formula, source, static permittivity
"BaV2O6 (C222, polycrystal)", experimental, 11.2
"Ba4Sm9.333Ti18O54 (Pnma, ceramic, orthorhombic tungsten-bronze)", experimental, 80.26